{"formula": "BaDyCo4O7 (P31c, polycrystal)", "source": "measured", "unit cell": "a = 6.312 Å, c = 10.245 Å"}
{"formula": "NdMnGe (P4/nmm)", "source": "measured", "unit cell": "c = 7.349 Å"}
{"formula": "C6HNCl6 (Pbcm, 293 K)", "source": "measured", "unit cell": "a = 8.31 Å, b = 17.018 Å, c = 7.316 Å, 18.48 Å³ per atom"}
{"formula": "Sr3Sc2Ag2Se2O5 (I4/mmm, powder)", "source": "measured", "unit cell": "a = 4.134 Å, c = 27.808 Å"}
{"formula": "LuH2 (Fm-3m)", "source": "measured", "unit cell": "a = 5.033 Å, 10.62 Å³ per atom"}
{"formula": "Na2MgSiO4 (Pna21, 293 K)", "source": "measured", "unit cell": "a = 10.835 Å, b = 5.279 Å, c = 7.067 Å, 12.63 Å³ per atom"}
{"formula": "V3O5 (P2/c, powder, 10 K)", "source": "measured", "unit cell": "a = 9.859 Å, b = 5.034 Å, c = 6.995 Å"}
{"formula": "RbBSe3 (P21/c)", "source": "measured", "unit cell": "a = 7.279 Å, b = 12.385 Å, c = 6.169 Å"}
{"formula": "CsFeI4 (P21/c)", "source": "measured", "unit cell": "a = 7.281 Å, b = 17.96 Å, c = 8.248 Å"}
{"formula": "C4H5AgN4S2 (P-1, 293 K)", "source": "measured", "unit cell": "13.21 Å³ per atom"}
{"formula": "CoH7C3NO6 (P63, 110 K)", "source": "measured", "unit cell": "a = 12.587 Å, c = 8.224 Å, 10.45 Å³ per atom"}
{"formula": "ZnH8SO8 (P21/c)", "source": "measured", "unit cell": "8.79 Å³ per atom"}
{"formula": "C14H8ClNO2 (P212121, 294 K)", "source": "measured", "unit cell": "a = 6.819 Å, b = 7.706 Å, c = 21.749 Å, 10.99 Å³ per atom"}
{"formula": "NH18Si2C6AsCl2 (P-1, 173 K)", "source": "measured", "unit cell": "11.81 Å³ per atom"}
{"formula": "H9S3N5O6 (Cc)", "source": "measured", "unit cell": "9.66 Å³ per atom"}
{"formula": "Li3ErN6O18 (P21/c)", "source": "measured", "unit cell": "12.43 Å³ per atom"}